GeIrTi has a forbidden gap of 0 eV. It is a metal. Another example is Si0.096Ge0.882Sn0.022, with a forbidden gap of about 0.74 eV.